Forbidden gap
- UAsSe: 0 eV
- As4U3: 0 eV